Another example is Gd₂Ti₂O₇, with a band gap of around 3.5 eV. The conduction band of Zr0.8Ti0.2S3 lies around 1.65 eV above its valence band. Ni0.3333TiS2 has a band gap of 0 eV. It is a metal. Bi₁₂TiO₂₀ has a 3.1 eV band gap.